KSnAsS5
Band gap: 2.11 eV

BaSnO3
Band gap: 3.1 eV

IrSn2
Band gap: 0 eV

Pb0.8Sn0.2S
Band gap: 1.22 eV